Measured properties

Experiments find that InPS4 (I-4) has an elastic constant C66 of 13.92 GPa.

Experiments find that CrSi2 (P6222) has an elastic constant C66 of 163.5 GPa.

Experiment gives GeO2 (P42/mnm) an elastic constant C66 of 258.4 GPa.

Experiments find that Fe2SiO4 (Pnma) has an elastic constant C66 of 32.4 GPa.

Experiment gives CH4N2S (Pnma, 293 K) an elastic constant C66 of 0.58 GPa.

Experiments find that URu2Si2 (I4/mmm, 20 K) has an elastic constant C66 of 140.6 GPa.

Experiment gives Mo5Si3 (I4/mcm) an elastic constant C66 of 140 GPa.

Experiments find that AgGaS2 (I-42d) has an elastic constant C66 of 31.4 GPa.

Experiments find that MgF2 (P42/mnm, 298 K) has an elastic constant C66 of 95.7 GPa.